Forbidden gap
- La₂CuSbS₅: 2.06 eV
- Ba₄Ge₃S₉Cl₂: 2.91 eV
- PtSbS: 0 eV
- Cu₃ScS₃: 1.86 eV
- GeS0.79Se0.21: 1.49 eV
- Cu2CdGeS1.6Se2.4: 1.61 eV
- Li₂SnS₃: 2.38 eV
- Gd₂S₃: 2.55 eV
- LiLa₃GeS₇: 3.02 eV
- BiCuSO: 1.07 eV